{"formula": "Cs3Sb2Br9 (P-3m1, powder, exciton absorption peak)", "source": "measured", "optical gap [eV]": 2.66}